[experimental] Bi2Se2.4Te0.6 (R-3m, 298 K): formation enthalpy = -128 kJ/mol
[experimental] PtGa (P213, give or take 0.024, by direct synthesis calorimetry): formation enthalpy = -115 kJ/mol
[experimental] C3H7O2NS (P212121): formation enthalpy = -534 kJ/mol
[experimental] MgSO4 (Pnma, powder, 298.15 K): formation enthalpy = -1280 kJ/mol
[experimental] Ag3Sb (Pmm2, powder): formation enthalpy = 1.1 kJ/mol
[experimental] GdFe2 (Fd-3m, 298 K): formation enthalpy = -35 kJ/mol
[experimental] Yb2O3 (Ia-3, powder, 298 K): formation enthalpy = -1810 kJ/mol
[experimental] Bi8Se9 (R-3m, powder, 298 K): formation enthalpy = -500 kJ/mol